Some typical values of the band gap are 0 eV for YSi2, 2.34 eV for KYbSiS4, 0 eV for YbAgCu4 and 1.9 eV for NaYbSe2.